The valence and conduction bands of Pb0.93Sn0.07Te are separated by 0.16 eV.

The bandgap in Bi₂Te₂Se amounts to 0.3 eV.

Cd0.9716Zn0.0284Te ($E_g$ = 1.53 eV) is a semiconductor.

Palladium monotelluride is metallic, so its bandgap is 0 eV.

The bandgap in silver indium ditelluride amounts to approximately 0.96 eV.

Pd1.5Te2 has a bandgap of 0 eV. It is a metal.

Hg₃In₂Te₆ exhibits a bandgap of 0.72 eV.

Hg0.8Cd0.2Te has a 0.17 eV bandgap.

Ba₂TeO has a bandgap of around 2.93 eV.

Take the bandgap of SiBiTe₃ to be approximately 0.25 eV.